Band gap
- TlHgCl3: 2.74 eV
- Cs2SnCl5.6Br0.4: 3.87 eV
- Co3Th7: 0 eV
- CoBi3: 0 eV
- Co3Sn2S2: 0 eV
- CeCoGe2: 0 eV